ScGa3 is a metal ($E_g$ = 0 eV).

Take the band gap of scandium bromide (ScBr3) to be around 3.5 eV.

Sc3CoC4 is a metal, with no band gap.

ZnSc2S4 is a semiconductor whose band gap is approximately 2.1 eV.